For Cu₂MgSnS₄, E_g = 1.6 eV. It takes 0.4 eV to lift an electron across the bandgap of BiCuTeO. CuSe₂Cl is a semiconductor with a bandgap of 1.45 eV. With a bandgap of 3.08 eV, Ti0.99Cu0.01O2 is a wide-gap material. CeCuAl₃ is metallic, so its bandgap is 0 eV. Ca₂CuO₂Cl₂ is known to have a bandgap of approximately 2.04 eV. It takes around 2.43 eV to lift an electron across the bandgap of Cu3NbS3.2Se0.8. E_g(CuN₃) = 4.17 eV. The bandgap in BaCeCuS₃ amounts to 1.8 eV. CuGa₃Se₅ possesses a bandgap of 1.82 eV.